Reported measurements

composition & method & ordered moment [μB] \\
\hline
TbInAu (P-62m, give or take 0.18, at 1.5 K, by neutron diffraction, on a polycrystal, for Tb) & experiment & 8.98 \\
V2O3 (Ia-3, powder, cubic bixbyite, for V, 4 K) & experiment & 0.4 \\
V3O5 (P2/c, powder, for V, 1.5 K) & experiment & 1.05 \\
CsVCl3 (P63/mmc, extrapolated to 0 K, by neutron scattering, for V) & experiment & 1.97 \\